USnAu is metallic, so its bandgap is 0 eV. URuAl is a metallic conductor, and has no bandgap. For UGa₂, the bandgap is zero. UMn₂Ge₂ is a metal (Eg = 0 eV). UIr₃ is a metal, with no bandgap. UAl₃Ni₂ has a bandgap of 0 eV. It is a metal. AlPtU is a metal (Eg = 0 eV). UPtGa₅ is metallic, so its bandgap is 0 eV. URhIn₅ is metallic, so its bandgap is 0 eV. The bandgap of UCu₂Ge₂ is 0 eV, as it is metallic.